Cs2PtI6 is a semiconductor whose band gap is 1.3 eV.

Another example is CsZn0.25W1.75O6, with a band gap of 3.5 eV.

Cs2SnCl2.68Br3.32 is known to have a band gap of 3.55 eV.

Cs2AgBr2I exhibits a band gap of 3.53 eV.

CsPbBr1.8Cl1.2 possesses a band gap of 2.53 eV.

Another example is CsInSn2S6, with a band gap of about 2.47 eV.